Reported measurements

SnSe (Pnma, orthorhombic (GeS-type, Pnma), optical absorption, 300 K) by measurement -> band gap 0.89 eV
MgBi2O6 (P42/mnm, powder, optical band gap) by measurement -> band gap 1.8 eV
BaTiO3 (P4mm, polycrystal, optical band gap) by measurement -> band gap 3.55 eV
Ba2PbO4 (I4/mmm, powder, diffuse reflectance) by measurement -> band gap 1.45 eV